- VAu4 (I4/m, 4.2 K): Approximate ordered moment per V atom in the ferromagnetic state of chemically ordered Au4V, at 4.2 K in fields up to 90 kOe: value (measured) 1 muB per V atom